Values from experiment

- BN (F-43m, powder): Lattice constant of the most heavily Si-doped cubic BN powder, expanded from 3.6153 A for undoped cubic BN. The authors take Si to replace B, not N; their Si content of about 0.19 at.% is inferred from this expansion by Vegard's law, not analysed: value (experimental) 3.6176 A